The band gap of NaInS0.5Se1.5 is 2.48 eV. Going from Na0.35K0.65AsSe2 to sodium metaantimonate (NaSbO3), the band gap rises from 2.01 eV to 3.6 eV. NaAl(MoO4)2 is known to have a band gap of about 4.5 eV. NaTePO5's band gap is approximately 3.83 eV. Na0.75Cu0.25In5S8 is a semiconductor with a band gap of 1.85 eV.